{"formula": "C13H8Cl2O (C2/c, 164 K)", "source": "experimental", "unit cell": "11.37 Å³ per atom"}
{"formula": "Ti6Tl5AgSe27 (P31c, 175 K)", "source": "experimental", "unit cell": "a = 12.951 Å, c = 13.821 Å, 25.74 Å³ per atom"}